Measured properties

TlBiTe2 (R-3m, with a negative indirect gap, by angle-resolved photoemission, on a single crystal) | experimental | band topology strong
HgPt2Se3 (P-3m1, coexisting with a weak topological phase, at about 6 K, by angle-resolved photoemission, on a single crystal) | experimental | band topology crystalline
TaAs (I41md, a Weyl semimetal, at 25 K, by angle-resolved photoemission, on a single crystal) | experimental | band topology touching
Sb2Te3 (R-3m, at 300 K, by spin-resolved photoemission, on a single crystal) | experimental | band topology strong
CeSb (Fm-3m, at 40 K, by soft-x-ray angle-resolved photoemission, on a single crystal) | experimental | band topology trivial